Zn₃WN₄
Band gap: 4.0 eV

ZnSiAs₂
Band gap: 1.7 eV

Cd0.37Zn0.63Se
Band gap: 2.23 eV

Zn₂PN₃
Band gap: 3.7 eV

Cu2ZnSnS0.92Se3.08
Band gap: 1.19 eV

Cu₂ZnSiSe₄
Band gap: 2.2 eV